What is the energy gap of KY(WO4)2? It is 4.3 eV. The energy gap in Y4GaSbS9 amounts to 2.06 eV. The energy gap of Y2I2C2 is 0 eV, as it is metallic. BaYSi4N7 has a 4.9 eV energy gap. YVSe2O8 is a semiconductor with an energy gap of around 2.7 eV. The valence and conduction bands of Cu3YSe3 are separated by 0.88 eV. YGeAu has no energy gap: it is a metal. Rh3Si5Y2 is a metallic conductor, and has no energy gap. Y3GaO6 has a 5.49 eV energy gap. The valence and conduction bands of Cs2NaYI6 are separated by about 3.65 eV.